Reported measurements

| composition | value [1], experimental |
|---|---|
| SiO2 (P42/mnm): Ordinary-ray refractive index in visible light of rutile-type SiO2 (stishovite), before the change to quartz, which lowers it. This is the index itself, not a difference; the handbook gives 1.799 to 1.800 | 1.799 |
| Te2Mo (P21/m): Pressure derivative of the bulk modulus, B' = dB/dP, of monoclinic 1T'-MoTe2, from a fourth-order Birch-Murnaghan fit of cell volume against pressure up to 8.4 GPa (positive = stiffens under compression; uncertainty 1, with B0 = 24 GPa) | 15 |
| SrClF (P4/nmm, along c, 77 K): EPR g factor (magnetic moment in Bohr magnetons per unit spin), field along c, of a trace O- impurity ion in X-irradiated SrFCl at 77 K. This ion sits on a Cl site, not an F site; O- on an F site was not reproducibly found. The free-electron value is 2.0023 | 2.0024 |
| CaTiF6 (Fm-3m, powder, 295 K): pressure derivative of the bulk modulus, K0' (cubic phase, below 0.25 GPa) | -50 |
| B6O (R-3m): isothermal Anderson-Grüneisen parameter δT = dln(thermal expansion coefficient)/dln(volume) (positive where compression lowers the expansion coefficient), as one constant fitted up to 6 GPa and 2700 K | 6 |
| As2S3 (P21/c, powder, monoclinic alpha (orpiment), 300 K): B0', third-order Birch-Murnaghan fit up to 10 GPa | 8.9 |
| Rb (Im-3m, powder, bcc (Rb-I), 300 K): K' from Vinet fit to bcc data below 7 GPa | 4.12 |